Table 1. Band gap of some solids
Material	E_g (eV)
Bi₂Pt	0
BiMn₂O₅	1.2
Bi₃SbO₇	2.71
SrBiClO₂	3.5
Ca₃Pd₄Bi₈	0
AgBi(PS₃)₂	1.7
Bi₂MoO₆	2.7
Cs3Bi0.8Sb1.2Br9	2.45
Cs₄Cd(BiCl₆)₂	3.2
BiMnVO₅	1.8